AsS (P21/c): Room-temperature volume of the cell (four As4S4 molecules) after realgar (P21/c) is converted to beta-As4S4 (C2/c), up from 798.3 A^3 in realgar from the same locality; a second beta crystal gave 802.4 A^3 by measurement -> value 803.4 A^3
SrSiO3 (Pm-3m): Unit-cell volume (one formula unit) of cubic perovskite SrSiO3 extrapolated to zero pressure by a Birch-Murnaghan fit (K0 = 211 GPa, K0' fixed at 4) to ambient-temperature pressure-volume data; the phase itself does not survive release to ambient pressure by measurement -> value 49.18 A^3